Experimental results

compound, source, value [Pd fraction x of the Pt sites]
FePt3 (Pm-3m): Pd fraction x in Cu3Au-ordered Fe(PdxPt1-x)3 below which the induced magnetic moments on the Pd and Pt atoms vanish; at higher x they lie parallel to the net ferromagnetic Fe moment, lab-measured, 0.5